composition & method & value [eV] \\
\hline
CdSe (F-43m, nanostructure, 295 K): Energy by which the deep-level emission (1.65 eV) lies below the band-edge emission (2.15 eV) in 4 nm zinc blende CdSe nanocrystals with 5.5% of the Cd replaced by Cu; compensating Se vacancies may contribute to it & experiment & 0.5 \\
ZnO (P63mc, film): Band-gap bowing parameter b of O-rich ZnO1-xSex (Se replacing O), with Eg(x) = (1-x)Eg(ZnO) + x Eg(ZnSe) - b x(1-x); positive b means the gap falls below the linear interpolation as Se is added & experiment & 12.7 \\
CdSe (P63mc): Height of the deep Cu acceptor level above the valence band maximum in Cu-doped CdSe (dilute Cu) & experiment & 1.05 \\
Zr (P63/mmc): Migration energy (barrier for one jump) of a vacancy in hcp Zr, not resolved into basal and out-of-plane jumps & experiment & 0.65 \\
PbClF (P4/nmm, powder): Migration enthalpy (hopping barrier, not a formation energy) of fluoride in polycrystalline PbFCl, probably by F vacancy jumps within the fluoride layer; uncertainty 0.05 eV & experiment & 0.76 \\
CaF2 (Fm-3m, powder): Low-energy end of the wide excitation band (9.1-10.3 eV) that Mn adds below the host absorption edge of CaF2, assigned to transitions from levels split off the valence-band top to the empty Mn2+ 4s orbital; 0.01-2.47 wt% Mn in the starting mixture & experiment & 9.1 \\
LaScO3 (Pnma, powder): Apparent activation energy of oxygen diffusion in undoped LaScO3, which is thought to include a contribution from forming oxygen vacancies as well as from their migration (not a vacancy formation energy by itself) & experiment & 2.7 \\
SiC (P63mc, 6-layer polytype): Level assigned to the second charge state of the Be double acceptor in 6H-SiC, as its height above the valence band top (positive = into the gap); DLTS hole trap BE4, +/-0.02 eV, with about 1e19 Be per cm3 implanted & experiment & 0.64 \\
InP (F-43m, 77 K): Bowing parameter b of the direct gap of In1-xGaxP at 77 K, E0(x) = (1-x)E0(InP) + xE0(GaP) - b x(1-x); positive b means the gap rises with Ga less than linear interpolation gives & experiment & 0.764 \\
Si (Fd-3m): Activation energy Q for diffusion of dilute, electrically active Mo in silicon, in D = 0.26 exp(-Q/kT) cm2/s & experiment & 2.2 \\
AlAs (F-43m, film, 12 K): Bowing (x^2 coefficient) of the indirect Gamma-X gap of Al(x)Ga(1-x)As, in the fit Eg = 1.988 + 0.207x + 0.055x^2 eV to samples with Al fraction 0.38 < x < 0.81. Positive means that the alloy's gap lies below the straight line between the X gaps of GaAs and AlAs & experiment & 0.055 \\
SiC (R3m, 15-layer polytype): Photon energy of the V2 zero-phonon luminescence line of the negatively charged silicon vacancy (spin 3/2) in 15R-SiC (an internal transition of the defect; one of several inequivalent Si sites, site not assigned) & experiment & 1.399 \\
FeSi2 (Cmce, film, 8 K): Peak energy at 8 K of the impurity- or defect-related C-band photoluminescence (a sub-gap emission, not the band gap) of beta-FeSi2 after Cu was diffused in (under 1 at.% Cu); it lies 0.02 eV below the 0.77 eV of undoped films & experiment & 0.75 \\
AlN (P63mc, film): Activation energy for migration of interstitial (not substitutional) Na in AlN: upper end of the 2.0 to 3.1 eV range estimated from the measured change of Na from interstitial to Al sites on annealing at 600 to 900 °C & experiment & 3.1 \\
SiC (R3m, 15-layer polytype): Lowest indirect exciton gap of hexagonal 4H-SiC (P63mc), against 2.986 eV for rhombohedral 15R-SiC (R3m) in the same table: going from 15R to 4H widens the gap by 0.279 eV. The value is the 4H gap itself, not the difference & experiment & 3.265 \\
ZnS (F-43m): Bowing parameter b of the direct band gap of ZnS(x)Se(1-x) alloys, defined by Eg(x) = linear average of the ZnS and ZnSe gaps - b x(1-x); positive b puts the gap below the linear average & experiment & 0.456 \\